| Material | E_g (eV) |
|---|---|
| K₄Nb₆O₁₇ | 3.3 |
| YNbO₄ | 4.4 |
| Rb₇NbAs₄ | 1.8 |
| NbRuSi | 0 |
| FeNbO₄ | 2.05 |
| CuNbO₃ (monoclinic) | 2.0 |
| Tl₃NbS₄ | 2.58 |
| OsNb₃ | 0 |
| CeNbO₄ | 3.25 |
| Nb₂Ru₃ | 0 |